Values from experiment

Ti0.94Ga0.06 (P63/mmc, hcp alpha Ti solid solution) by measurement -> Poisson's ratio 0.322
AuSn (P63/mmc, hexagonal) by measurement -> Poisson's ratio 0.3
Cr3C2 (Pnma, polycrystal) by measurement -> Poisson's ratio 0.26
ZrB2 (P6/mmm, polycrystal) by measurement -> Poisson's ratio 0.11
Er (P63/mmc) by measurement -> Poisson's ratio 0.239
Y (P63/mmc, polycrystal, 295 K) by measurement -> Poisson's ratio 0.243
Mg3Sb0.995Bi0.995Te0.01 (P-3m1) by measurement -> Poisson's ratio 0.35
Fe0.686Mn0.314 (Fm-3m) by measurement -> Poisson's ratio 0.279
Gd2Zr2O7 (Fd-3m) by measurement -> Poisson's ratio 0.274
Si2N2O (Cmc21, polycrystal, 100% dense) by measurement -> Poisson's ratio 0.2
NaF (Fm-3m, 300 K) by measurement -> Poisson's ratio 0.24
RbCl (Fm-3m, 298.15 K) by measurement -> Poisson's ratio 0.268
Ti3Si0.5Ge0.5C2 (P63/mmc, 300 K) by measurement -> Poisson's ratio 0.2
Ho (P63/mmc, polycrystal, 295 K) by measurement -> Poisson's ratio 0.231
Ge0.98Ga0.02Te (R3m) by measurement -> Poisson's ratio 0.24
W (Im-3m, 298 K) by measurement -> Poisson's ratio 0.283